With a band gap of 0.54 eV, KSnSb is a semiconductor. With a band gap of 2.38 eV, Ba2SnS5 is a semiconductor.